Measured properties

[experimental] NiO (Fm-3m, film, 60 nm): Out-of-plane lattice constant c of a (001) NiO film held in biaxial tension at in-plane a = 4.200 A (about +0.53% in-plane strain, positive is tensile); c is contracted from 4.178 A in the unstrained bulk reference: value = 4.163 A
[experimental] AlNi3 (Pm-3m, (111) face): Reduction of the second-to-third-layer distance at the Ni3Al(111) surface of a thick crystal, relative to the bulk spacing (positive = contraction), uncertainty 0.08 A: value = 0.04 A
[experimental] Bi2TeSe2 (R-3m, powder): lattice constant a (hexagonal axes) of the R-3m phase compressed to 1.8 GPa (4.2026 A at 0.4 GPa): value = 4.1779 A
[experimental] SnO2 (P42/mnm, film): Out-of-plane (002) spacing, c/2, under about 0.3% biaxial compression in the (001) plane (d110 = 3.340 A); unstrained bulk has d002 = 1.593 A and d110 = 3.350 A: value = 1.596 A
[experimental] B13C2 (R-3m, 293 K): Length of the B-B bond between polar atoms of neighbouring icosahedra under quasi-hydrostatic compression of 20 GPa, shortened from 1.7131 Å at ambient pressure: value = 1.6649 A
[experimental] InN (P63mc, film): Mean Ga-N nearest-neighbour bond length with 89.5% of the In in InN replaced by Ga (uncertainty 0.02 A; the In-N bond of pure InN is 2.15 A): value = 1.94 A
[experimental] CoSi (P213): Nearest-neighbour Co-Si bond length at room temperature in unsubstituted CoSi, the x = 0 reference of a CoSi1-xGex series; absolute length, +/-0.01 A: value = 2.33 A
[experimental] GaS (P63/mmc, 3-layer polytype, film): Lattice constant c of GaS in the rhombohedral R-3m phase (hexagonal axes, three layers per cell; the value itself, not a shift), against 15.504 A for the two-layer cell of the P63/mmc (2H) phase in the same work: value = 23.174 A